Experimental results

compound, source, value [eV per unit Al fraction x]
"InP (F-43m, 300 K): Rise of the direct band gap of In1-xAlxP per unit Al fraction x at about 300 K, from a linear fit to cathodoluminescence peak energies for x from 0 to almost 0.5 (1.34 eV at x = 0; positive means the gap widens with Al)", measured, 2.23